Some typical values of the band gap are 3.4 eV for PbHfO3 and 0 eV for Ca5MnPb3.